Sr4Ta2O9 possesses an energy gap of about 4.81 eV. It takes 2.02 eV to lift an electron across the energy gap of Ni0.5Zn0.5Fe2O4. NdO has an energy gap of 0 eV. It is a metal. For BaPd(SeO3)2, the energy gap is 2.15 eV. Take the energy gap of Ba2CdTeO6 to be around 3.3 eV. With an energy gap of about 3.9 eV, Ca2.5Sr0.5Ti2O7 is a wide-gap material.